compound, source, unit cell
Li2CN2 (I4/mmm), experimental, "a = 3.69 Å, c = 8.67 Å"